Measured properties

| compound | sublimation enthalpy [kJ/mol], measured |
|---|---|
| SnBr4 (P21/c) | 63.8 |